It takes 1.95 eV to lift an electron across the energy gap of RbPAuSe3.

AuPb3 has an energy gap of 0 eV. It is a metal.